Table 5. Band gap of some solids
Material	$E_g$ (eV)
MnSb2S4	1.0
Li2SrMn2N2	0
Mg0.457Mn0.543SiN2	3.6
copper manganese tin selenide (Cu2MnSnSe4)	0.88
manganese bismuthide (MnBi)	0
Ca0.95Mn0.05MoO4	3.76
manganese aluminum germanide (MnAlGe)	0
dimanganese boride (Mn2B)	0
manganese disulphide	2.0
Mn3Sn	0